| Crystal | Band gap (eV) |
|---|---|
| Sb1.97Cr0.03Te3 | 0.17 |
| chromium disilicide | 0.35 |
| holmium chromite | 3.29 |
| chromium monoboride (CrB) | 0 |